Table 7. Band gap of some solids
Material	$E_g$ (eV)
BaZr0.96Fe0.04O3	3.4
CuScO2	3.5
Cd12Ge17B8O58	4.27
YTiO3	1.0
Ca2Os2O7	0.24
BaZrO3	5.3
Pb2V2Se2O11	2.39
Y3Fe5O12	2.8
LiFeP2O7	2.58
V2PO5	0.48